The gap in NaGe₃P₃ amounts to around 2.06 eV.

P₃Pd₇ has no gap: it is a metal.

The conduction band of KH₂PO₄ lies around 7.0 eV above its valence band.

The accepted value for the gap of Tl₃Bi₃(PS₄)₄ is approximately 1.88 eV.

What is the gap of Pd₅P₂? It has none, as it is a metal.

Another example is InP, with a gap of about 1.35 eV.